Values from experiment

compound, source, saturation moment per atom [μB]
Fe (Im-3m), experimental, 2.2
"Co1.1Fe1.9O4 (Fd-3m, film, 16.5 nm, partially inverse spinel, 5 K)", experimental, 0.52
"TbMgNiCo3 (F-43m, 10 K)", experimental, 0.88
"Fe1.25Mn0.75CrAl (Fm-3m, 2 K)", experimental, 0.18